The conduction band of KGaGeSe4 lies 2.32 eV above its valence band.

Another example is CuGa0.25In0.75Se2, with a forbidden gap of 1.13 eV.

What is the forbidden gap of MnGa2S4? It is approximately 3.47 eV.

The forbidden gap of InGaS3 is 2.73 eV.

NdGa2 is metallic, so its forbidden gap is 0 eV.

Ga0.6In0.4As possesses a forbidden gap of 0.9 eV.

CuGa0.3Al0.7O2 is a semiconductor. Its forbidden gap is 2.1 eV.

For Ga2SeTe2, the forbidden gap is about 1.27 eV.

What is the forbidden gap of InGaZn9O12? It is around 3.02 eV.

With a forbidden gap of approximately 4.36 eV, Ga1.8In0.2O3 is a wide-gap material.